Laboratory data

[measured] CeIrSi3 (I4mm): Néel temperature = 5 K
[measured] SrCr2As2 (I4/mmm, by neutron diffraction, on a polycrystal): Néel temperature = 590 K
[measured] GdMn2Si2 (I4/mmm, of the Mn moments, for Mn): Néel temperature = 465 K
[measured] DyGeAu (P63mc, by magnetisation measurement, on a single crystal): Néel temperature = 4.4 K